NdPt₃Si is metallic, so its band gap is 0 eV. For NdHfO₂N, the band gap is 3.4 eV.